LaNiAsO
Band gap: 0 eV

LaSeF (P4/nmm)
Band gap: 2.2 eV

LaPd2Ge2
Band gap: 0 eV

LaPt2Ge2
Band gap: 0 eV

lanthanum tantalum oxynitride
Band gap: 2.0 eV

Ge5La
Band gap: 0 eV